Band gap
- Ag2WO4: 3.21 eV
- Nd3WO6Cl3: 3.66 eV